Na3C3N3O3
Forbidden gap: 5.06 eV

plutonium monocarbide
Forbidden gap: 0 eV

lutetium sesquicarbide (Lu2C3)
Forbidden gap: 0 eV

K2PdC2
Forbidden gap: 2.55 eV